With a gap of approximately 0.26 eV, (TaSe4)2I is a narrow-gap material. For AgI (wurtzite), Eg = 3.0 eV. It takes 0.14 eV to lift an electron across the gap of BiI. BiOBr0.625I0.375 possesses a gap of 1.84 eV. Sn(IO3)4 has a 3.96 eV gap. Bi2BrIO2 exhibits a gap of about 1.86 eV. Sn2SbS2I3 possesses a gap of about 1.5 eV. Eg(HgI2 (tetragonal)) = 2.13 eV. What is the gap of Zn(IO3)2? It is approximately 3.9 eV. The conduction band of Pb3.0SBr1.2I2.8 lies 2.26 eV above its valence band.